La0.75Y0.25 is metallic, so its band gap is 0 eV. LaRhSi is metallic, so its band gap is 0 eV. La2SnSe5's band gap is 1.65 eV. What is the band gap of Ba2LaBiO6? It is about 1.6 eV.